Laboratory data

- Ag2WO4 (Pnn2, at an unstated temperature, on a commercial sample): optical gap (lab-measured) 3.22 eV
- Zn0.995Al0.005O (P63mc, doped, UV-visible transmission): optical gap (lab-measured) 3.53 eV
- Pr2TeO2 (I4/mmm, roughly, at an unstated temperature, from a diffuse-reflectance Tauc plot, on a powder): optical gap (lab-measured) 2.6 eV
- RbZn2BCl2O3 (R32, UV absorption edge (198 nm)): optical gap (lab-measured) 6.25 eV
- Cs3(Sb0.43Bi0.57)2Br9 (P-3m1, layered vacancy-ordered perovskite, UV-vis reflectance): optical gap (lab-measured) 2.11 eV
- BN (R3m, film, 1 layer, deep-UV reflectance contrast, 4 K): optical gap (lab-measured) 6.15 eV
- NaSb3F10 (P63, at an unstated temperature): optical gap (lab-measured) 5.0 eV
- Te2Mo (P63/mmc, film, 2 layers, photoluminescence, 2 K): optical gap (lab-measured) 1.15 eV
- La2MnNiO6 (P21/c, assuming direct allowed transitions, at an unstated temperature, from a Tauc plot of absorption, on a polycrystal): optical gap (lab-measured) 1.42 eV
- YH3 (P-3c1, film, hcp-type gamma phase, optical measurement): optical gap (lab-measured) 2.63 eV
- Na2SrGeS4 (R3c, at an unstated temperature, from the absorption edge): optical gap (lab-measured) 3.8 eV
- Nd3WO6Cl3 (P63/m, powder, diffuse reflectance): optical gap (lab-measured) 3.66 eV
- WS2 (P63/mmc, monolayer, 2H monolayer, photoluminescence, 280 K): optical gap (lab-measured) 1.95 eV
- BiSeI (Pnma, roughly, at an unstated temperature, by diffuse reflectance, on a single crystal): optical gap (lab-measured) 1.29 eV
- AgInO2 (R-3m, optical onset): optical gap (lab-measured) 1.9 eV
- ZnO (P63mc, film, transmittance): optical gap (lab-measured) 3.28 eV
- Ge0.66Sn0.34O2 (P42/mnm, ellipsometry): optical gap (lab-measured) 4.02 eV
- NaF (Fm-3m, lowest absorption peak): optical gap (lab-measured) 10.6 eV
- ZnFe2O4 (Fd-3m, taking the transition as indirect, at an unstated temperature, from a Tauc plot of absorption, on a nanostructured film): optical gap (lab-measured) 1.9 eV
- Sb2PbO6 (P-31m, taking the edge as indirect, at an unstated temperature, by diffuse reflectance, on a powder): optical gap (lab-measured) 3.54 eV
- Sn0.97Bi0.03O2 (P42/mnm, film, optical transmittance): optical gap (lab-measured) 4.22 eV
- Sn0.99V0.01O2 (P42/mnm, nanostructure, UV-visible absorption edge): optical gap (lab-measured) 2.8 eV
- Ti0.9Fe0.1O2 (P42/mnm, film, spectroscopic ellipsometry at room temperature): optical gap (lab-measured) 3.39 eV
- Mg(SbO3)2 (P42/mnm, powder, optical): optical gap (lab-measured) 4.3 eV